How wide is the bandgap in Ga0.4In1.6Se3? It's approximately 2.04 eV. The bandgap of LaInPt is 0 eV, as it is metallic. The accepted value for the bandgap of Tl0.8In0.8Sn0.2Se2 is 1.79 eV. Ga1.4In0.6O3 is characterized by a bandgap of around 3.98 eV. In0.4Ga1.6HgSe4 has a 1.99 eV bandgap. How wide is the bandgap in Gd₂InSbO₇? It's about 2.9 eV.